Take the gap of Ba4Ge3S9Cl2 to be 2.91 eV. UCo2Ge2 is a metal, with no gap. The valence and conduction bands of SrGeOS2 are separated by 3.9 eV. For Tm(FeGe)2, the gap is zero. Consider Bi4Ge3O12, which has a gap of around 4.1 eV. ScGe2 is a metallic conductor, and has no gap. Na8Mn2(Ge2Se6)2 (Eg = 1.95 eV) is a semiconductor. The valence and conduction bands of Co2Ge3Te3 are separated by approximately 0.77 eV. Cu0.68Ga0.64Ge0.35S2 exhibits a gap of about 2.3 eV. UPt2Ge2 is a metallic conductor, and has no gap.